- CaMnSn (P4/nmm): unit cell (measured) a = 4.484 Å, c = 7.507 Å, 25.16 Å³ per atom